Band gap
- Mg₂Ge: 0.54 eV
- GeZr₃: 0 eV
- SrGeOS₂: 3.9 eV
- V₁₁Ge₈: 0 eV
- Bi₁₂GeO₂₀: 3.25 eV
- Cu0.665Ga0.635Ge0.36S2: 2.28 eV
- Ti0.77Ge0.23O2: 3.03 eV
- GeS0.79Se0.21: 1.49 eV
- GeHfIr: 0 eV
- Cs₂CdGe₃Se₈: 2.49 eV